Another example is C16H22Cl6F2N2Sn, with a bandgap of around 4.24 eV.

CdHgC4(SN)4 is a wide-gap material with a bandgap of 3.27 eV.